What is the bandgap of ErIr4B4? It has none, as it is a metal. FeB4 is a metal ($E_g$ = 0 eV). Consider B6Si, which has a bandgap of about 0.5 eV. Sr2Co(BO3)2 is a wide-gap material whose bandgap is about 3.5 eV. Sr3B6Rh8 has no bandgap: it is a metal. CeCo3B2 is metallic, so its bandgap is 0 eV.